Band gap
- V5Ge3: 0 eV
- GeV4S8 (F-43m): 0.3 eV
- GeSbBiTe4: 0.2 eV
- iron germanide: 0 eV